For Ag2GeO3, Eg = 1.8 eV.

For Tm(FeGe)2, the band gap is zero.